Table 8. Band gap of some solids
Material	E_g (eV)
Cu0.68Ag0.3InTe2	0.9
AgInSnSe4	0.94